Reported measurements

Be3Al2(SiO3)6 (P6/mcc, at 589 nm, in the basal plane) by measurement -> refractive index 1.563
CaH4SO6 (C2/c, at 589 nm, greatest principal value) by measurement -> refractive index 1.53
K2SO4 (Pnma, powder, at 589 nm, least principal value) by measurement -> refractive index 1.493
Sr0.415Ca0.585SiO3 (C2/c, at 656 nm, least principal value) by measurement -> refractive index 1.602